YbV2BiO8
Band gap: 2.6 eV

Bi2Te2S
Band gap: 0.22 eV

Bi6Tl3
Band gap: 0 eV

Bi2Te2.1Se0.9
Band gap: 0.33 eV

BiMnO3
Band gap: 0.9 eV

Cs3Bi2Br4.44I4.56
Band gap: 2.13 eV

Li3Bi
Band gap: 0.7 eV

Cs3Bi
Band gap: 0.5 eV

Bi3In5
Band gap: 0 eV

Bi2Pt
Band gap: 0 eV